Values from experiment

compound, source, unit cell
"C4H6O (C2/c, 200 K)", experimental, "a = 15.5 Å, b = 9.07 Å, c = 8.65 Å"
AgSbTe2 (Fm-3m), experimental, a = 6.08 Å
LuMnO3 (P63cm), experimental, "a = 6.04 Å, c = 11.39 Å"
"ZrCl (R-3m, powder)", experimental, "a = 3.42 Å, c = 26.69 Å"